Band gap
- CeNi: 0 eV
- CeCoSi: 0 eV
- CeRh: 0 eV
- CeIr₃: 0 eV
- dicerium trisulfide (Ce₂S₃): 2.0 eV
- dicerium tricarbide (Ce₂C₃): 0 eV
- CeCrB₄: 0 eV
- CeErS₃: 1.3 eV
- cerium(III) telluride: 1.2 eV
- Cu₂CeSe₃: 0.22 eV